Ga2.25As0.75Se2.25
Band-gap energy: 1.7 eV

K3Sm(AsS4)2
Band-gap energy: 2.2 eV